Values from experiment

composition	value (measured) [eV]
TiO2 (P42/mnm, along c): Migration barrier of an interstitial proton (H+) in rutile for one hop between neighbouring sites along the open c-axis channel (saddle point minus stable site, positive), uncertainty 0.029 eV; not a formation energy	0.527